Some typical values of the band gap are 0 eV for EuCuBi, 0 eV for Cu3Sn, 1.8 eV for cesium copper tribromide, 2.61 eV for Cu1.1Al0.9Se1.9, 1.9 eV for CuRhO2, 3.06 eV for Ti0.96Cu0.04O2, 0 eV for Rb3Cu8S6, 1.41 eV for gadolinium copper oxide (Gd2CuO4), 1.46 eV for CuGa0.75In0.25Se2 and 1.4 eV for CuTeI.